- C5H8O3N4 (P21, 295 K): unit cell (measured) 9.6 Å³ per atom
- Er4CdNi (F-43m, powder): unit cell (measured) a = 13.33 Å
- MnPt3 (Pm-3m, film, 100 nm): unit cell (measured) a = 3.87 Å
- C8H16Au2N8Zn (C2/m, 200 K): unit cell (measured) 11.0 Å³ per atom
- Mn2AsHO5 (Pnnm, 293 K): unit cell (measured) a = 8.55 Å, b = 8.72 Å, c = 6.3 Å, 13.0 Å³ per atom
- LuNiC2 (Cm, monoclinic CDW superstructure, Cm setting, 100 K): unit cell (measured) a = 7.47 Å, b = 6.89 Å, c = 3.73 Å
- C10H8ClNO2Zn (P-1, 100 K): unit cell (measured) 10.9 Å³ per atom
- Eu0.95Fe4Sb12 (Im-3, 296 K): unit cell (measured) a = 9.17 Å
- NbTe2 (C2/m, powder, 295 K): unit cell (measured) a = 19.32 Å, b = 3.63 Å, c = 9.31 Å
- K2Sn2O3 (R-3m): unit cell (measured) a = 6 Å, c = 14.33 Å, 21.3 Å³ per atom
- ZnH12C6N4Cl2 (P2/c, 100 K): unit cell (measured) 11.7 Å³ per atom
- InPd (Pm-3m): unit cell (measured) a = 3.24 Å
- Cr3C2 (Pnma): unit cell (measured) a = 5.53 Å, b = 2.83 Å, c = 11.47 Å, 9.0 Å³ per atom
- AsSbO3 (P21/c): unit cell (measured) b = 13.13 Å
- MnGa2Se4 (I-4, defect chalcopyrite): unit cell (measured) a = 5.68 Å, c = 10.76 Å
- Ba2BiSbO6 (R-3): unit cell (measured) a = 6.06 Å, c = 14.78 Å, 15.7 Å³ per atom